The valence and conduction bands of Cs₂TiBr₆ are separated by 1.8 eV.

CsPbBr0.9Cl2.1 is a semiconductor. Its bandgap is 2.72 eV.

How wide is the bandgap in CsPbBr1.8Cl1.2? It's 2.53 eV.

Bi₄O₇ is a semiconductor whose bandgap is 1.82 eV.

It takes approximately 1.88 eV to lift an electron across the bandgap of BiSBr.

Bi₂Ti₂O₇'s bandgap is about 3.0 eV.